CeErS3 (E_g = 1.3 eV) is a semiconductor.

CeRu4As12 (E_g = 0.1 eV) is a narrow-gap material.

CeS is a metallic conductor, and has no band gap.

What is the band gap of CeCo2Si2? It has none, as it is a metal.

The band gap in CeO2 amounts to around 3.2 eV.

CeRh3 is a metallic conductor, and has no band gap.

How wide is the band gap in ZnCe6Si2S14? It's 1.8 eV.

For CeNiSi2, the band gap is zero.

For CeIr3B2, the band gap is zero.

Ce3Sn7 has no band gap: it is a metal.